Values from experiment

- C6H6 (Pbca, 250 K): Normal stress along b per unit strain along b, other strains held at zero (stiffness c22; tension positive), at 250 K. With c12 and c23 it sets the small-strain response of the b axis to biaxial strain e in the (010) plane: db/b = -e(c12+c23)/c22: value (measured) 6.56 1e10 dyn/cm2